{"formula": "Li2CO3 (C2/c, powder)", "source": "experimental", "bulk modulus [GPa]": 31.5}
{"formula": "LaMnO3 (Pnma)", "source": "experimental", "bulk modulus [GPa]": 108}
{"formula": "Ca(HO)2 (P-3m1)", "source": "experimental", "bulk modulus [GPa]": 31.6}
{"formula": "YAg (Pm-3m)", "source": "experimental", "bulk modulus [GPa]": 70.1}